The band gap of MoB is 0 eV, as it is metallic. What is the band gap of LuMo₆Se₈? It has none, as it is a metal. The accepted value for the band gap of Zn₂Mo₃O₈ is approximately 1.9 eV. MnAl₃ has no band gap: it is a metal. What is the band gap of Mn₄Si₇? It is 0.6 eV. Mn₂Ga₂S₅ possesses a band gap of 1.58 eV.